Reported measurements

Experiments find that Al0.342Ga0.658As (F-43m, at 1550 nm, zinc blende, 293 K) has a refractive index of 3.218.

Experiment gives CuH4(OF)2 (C2/m, at 589 nm, least principal value) a refractive index of 1.51.

Experiment gives Ga2O3 (R-3c, film, 269 nm, at 633 nm) a refractive index of 2.01.

Experiments find that CsGaTiO4 (Pbcm, at 589 nm, middle principal value) has a refractive index of 1.772.

Experiment gives PbTiO3 (P4mm, film, at 633 nm, 300 K) a refractive index of 2.66.

Experiment gives Mn3O4 (I41/amd, at 671 nm, in the basal plane) a refractive index of 2.46.

Experiment gives N4H4 (Pmna, powder, at 589 nm, least principal value) a refractive index of 1.511.

Experiment gives Cs2SiF6 (Fm-3m, at 589.3 nm) a refractive index of 1.38.

Experiments find that Fe1.05Mn0.01Ge0.96H6O6 (P42/n, at 589 nm, in the basal plane) has a refractive index of 1.7375.

Experiments find that GaSe (P-6m2, at 1000 nm, along c) has a refractive index of 2.506.

Experiment gives CaMoO4 (I41/a, at 600 nm, in the basal plane) a refractive index of 1.9884.

Experiment gives K2SeO4 (Pnma, at 589 nm, middle principal value) a refractive index of 1.539.

Experiment gives Al2O3 (R-3c, at 1014 nm, along c, 293 K) a refractive index of 1.7479.

Experiment gives TaCu3S4 (P-43m, film, at 477 nm) a refractive index of 2.45.

Experiment gives ZnSb (Pbca, along b) a refractive index of 4.25.

Experiments find that Tl3AsS4 (Pnma, at 1553 nm, middle principal value) has a refractive index of 2.599.